{"formula": "Mn2GaCo (F-43m, film, 5 nm, 295 K): Uniaxial magnetocrystalline anisotropy constant Ku at room temperature induced by biaxial compressive (001) strain to c/a = 1.04 in a Ga-rich Mn1.7CoGa1.3 film (positive means the easy axis is along the film normal). Ku rises with c/a", "source": "experimental", "value [1e5 J/m3]": 1.6}